| Compound | Band-gap energy (eV) |
|---|---|
| Ag2In2SiSe6 | 1.68 |
| AgFeSe2 | 0.23 |
| Ag2In2GeSe6 | 1.55 |
| AgTh2 | 0 |